| Material | Band gap (eV) |
|---|---|
| Gd₂TiZnO₆ | 3.8 |
| Zr0.2Ti0.8S3 | 1.19 |
| Cs₂TiAg₂S₄ | 2.44 |
| Bi₄Ti₃O₁₂ | 3.1 |